Take the band gap of SnI₂ to be 2.4 eV. E_g(Cs2SnI3.18Br2.82) = 1.52 eV. What is the band gap of CsIO₃? It is approximately 4.2 eV. E_g(Ag0.65Bi0.45I2) = 1.5 eV.